Laboratory data

According to lab measurements, InSb (F-43m) has a static permittivity of 16.8.
According to lab measurements, Ca4GdB3O10 (Cm, along b) has a static permittivity of 13.3.
According to lab measurements, LaAlO3 (R-3c, rhombohedral perovskite, 0.03 K) has a static permittivity of 24.32.
According to lab measurements, Sr5Nb4O15 (P-3c1, powder) has a static permittivity of 45.2.
In the laboratory, Mn2SiO4 (Pnma, along c) shows a static permittivity of 8.79.
In the laboratory, LiIO3 (P63, in the basal plane) shows a static permittivity of 8.2.
According to lab measurements, LiH (Fm-3m) has a static permittivity of 12.9.
In the laboratory, BiNbCu0.007V0.006O4.022 (Pnna) shows a static permittivity of 44.
In the laboratory, KCoF3 (Pm-3m) shows a static permittivity of 7.01.
In the laboratory, CdTe (F-43m, 0 K) shows a static permittivity of 10.31.
According to lab measurements, CuBr (F-43m, 300 K) has a static permittivity of 7.9.
In the laboratory, La2CoMnO6 (P21/c, ceramic, monoclinic double perovskite, 300 K) shows a static permittivity of 11.8.
In the laboratory, LaPO4 (P21/c, polycrystal) shows a static permittivity of 10.4.
In the laboratory, KP(HO2)2 (I-42d, in the basal plane, 298 K) shows a static permittivity of 44.4.
According to lab measurements, LaYbO3 (Pnma, polycrystal, 97% dense, 295 K) has a static permittivity of 26.